Going from cadmium tetraphosphide (CdP₄) to SrCdSiS₄, the band gap rises from 1.0 eV to 3.61 eV. What is the band gap of CsCdSmSe₃? It is about 2.47 eV. Hg0.8Cd0.2Te has a band gap of around 0.17 eV. Another example is Cd0.99Be0.01Te, with a band gap of 1.53 eV. Cadmium phosphorus triselenide (Cd₂P₂Se₆) has a 2.28 eV band gap. Al₂CdSe₄ is a semiconductor. Its band gap is 2.95 eV. Another example is CdHgC₄(SN)₄, with a band gap of approximately 3.27 eV. The band gap in Zn0.1Cd0.9Te0.1S0.9 amounts to 2.16 eV. Cu2CdGeS0.8Se3.2 has a band gap of approximately 1.45 eV.